{"formula": "Si (Fd-3m, film): Lattice contraction coefficient beta of substitutional boron in silicon, defined by (a - a0)/a0 = -beta x N_B for the strain-free lattice; positive means the lattice shrinks. N_B from 1.7e19 to 1.2e20 cm^-3; standard error 0.09e-24 cm^3", "source": "measured", "value [1e-24 cm^3]": 5.19}